Experimental results

When Ti0.97Nb0.03O2 (P42/mnm) is measured, the unit cell is a = 4.6 Å, c = 2.96 Å.
Researchers measured BeH8N2O10 (I-42d) and found that its unit cell is a = 11.64 Å, c = 6.25 Å, 10.1 Å³ per atom.